Mg2Ge0.4Si0.6
Bandgap: 0.75 eV

CaMg1.42Zn0.58N2
Bandgap: 2.8 eV